Reported measurements

HgTe0.1Se0.9 (F-43m, Hall, 293 K) | measured | electron mobility 12000 cm²/(V s)
ZrS3 (P21/m, 2.3e+16 carriers per cm³, Hall, 289 K) | measured | electron mobility 10.3 cm²/(V s)
SiC (P63mc, 4-layer polytype, 1.1e+14 carriers per cm³, in the basal plane, Hall, 295 K) | measured | electron mobility 981 cm²/(V s)
SnBi4Te7 (P-3m1, 3.9e+20 carriers per cm³, in the basal plane, Hall, 300 K) | measured | electron mobility 45 cm²/(V s)
In0.33Ga0.67N (P63mc, 300 nm, 1.7e+19 carriers per cm³, in the basal plane, 295 K) | measured | electron mobility 30 cm²/(V s)
Zn0.15Cd0.85S (P63mc, 1.2e+17 carriers per cm³, Hall, 300 K) | measured | electron mobility 235 cm²/(V s)
CdGeAs2 (I-42d, 1e+17 carriers per cm³, 295 K) | measured | electron mobility 2000 cm²/(V s)
C10H8 (P21/c, along b, 300 K) | measured | electron mobility 0.63 cm²/(V s)